KSc(SeO₃)₂'s band gap is approximately 5.4 eV.

TaSe₃ is a metal (Eg = 0 eV).